Energy gap
- KAg₃Se₂: 1.0 eV
- NbCu₃Se₄: 2.14 eV